Laboratory data

PrFeO3 (Pnma) by measurement -> formation enthalpy -1365 kJ/mol
K2WO4 (C2/m, 298.15 K) by measurement -> formation enthalpy -1582 kJ/mol
Ti2Fe3Si (P63/mmc) by measurement -> formation enthalpy -335.4 kJ/mol
GdRh (Pm-3m, give or take 0.022, by direct synthesis calorimetry) by measurement -> formation enthalpy -140 kJ/mol
NaBi (P4/mmm, powder) by measurement -> formation enthalpy -63.5 kJ/mol
VPt3 (I4/mmm) by measurement -> formation enthalpy -110 kJ/mol
Ca2ZnN2 (I4/mmm, powder) by measurement -> formation enthalpy -378.9 kJ/mol
KBF4 (Pnma, 298 K) by measurement -> formation enthalpy -1884 kJ/mol